| Material | Bandgap (eV) |
|---|---|
| tantalum phosphide (TaP) | 0 |
| cadmium pyrotantalate (Cd₂Ta₂O₇) | 3.35 |
| lithium tantalate | 4.7 |
| K₃Ta₂S₁₁ | 2.21 |
| TaFeSb | 0.53 |
| copper tantalum sulfide | 2.75 |